| Material | Bandgap (eV) |
|---|---|
| Cu₃NaSn₂O₆ | 2.2 |
| NaInSnS₄ | 2.4 |
| Cs2SnI0.43Cl5.57 | 3.32 |
| Cs2SnCl4.25Br1.75 | 3.77 |
| BaSnO₃ | 3.1 |
| MgSn(OH)₆ | 4.09 |